SrZnSnS4 is characterized by a bandgap of approximately 2.83 eV. How wide is the bandgap in Rb2AgPS4? It's 2.6 eV. Another example is Na2Ga2SiS6, with a bandgap of approximately 3.93 eV. Mo6S8 is metallic, so its bandgap is 0 eV. Thulium sesquisulfide (Tm2S3) exhibits a bandgap of 2.43 eV. How wide is the bandgap in K2TiCu2S4? It's around 2.04 eV. CoC2(SN)2 is known to have a bandgap of around 3.2 eV. Another example is cerium sesquisulfide (Ce2S3), with a bandgap of 2.0 eV. Cu2Sn3S7 is known to have a bandgap of about 0.93 eV. Silver sulphite is a wide-gap material whose bandgap is approximately 3.31 eV.